Forbidden gap
- Cu₂HgGeS₄: 1.6 eV
- Cu1.10Ga1.09Ge0.91S4: 2.49 eV
- GeIrLa: 0 eV
- Cu2ZnSn0.1Ge0.9S4: 2.2 eV